Some typical values of the energy gap are 1.26 eV for CuInGeSe₄, 1.66 eV for Tl0.9In0.9Sn0.1Se2, 2.47 eV for Na₂In₂GeSe₆ and 0.17 eV for InSb.